The band gap of IrAs2 is 1.0 eV.

Mn3As2H26S8N10 is a semiconductor whose band gap is about 2.46 eV.